Experimental results

composition	unit cell (measured)
Sc0.9Hf0.1Al3 (Pm-3m)	a = 4.095 Å
ZrO2 (P21/c, monoclinic (baddeleyite))	a = 5.145 Å, b = 5.208 Å